V₃AsN
Bandgap: 0 eV

V₅O₉
Bandgap: 0.2 eV

V₃Sb₂
Bandgap: 0 eV

Ca₃V₂O₈
Bandgap: 3.55 eV

V₃Ni
Bandgap: 0 eV

KV₃O₈
Bandgap: 1.91 eV